Laboratory data

composition, source, value [1e-4 cm2/(s kbar)]
"SiO2 (P3221, in the basal plane, 295 K): Pressure derivative of the thermal diffusivity (not conductivity) of single-crystal alpha-quartz perpendicular to the c axis, at room temperature, at pressures up to 33 kbar (positive: rises under compression)", experimental, 3.1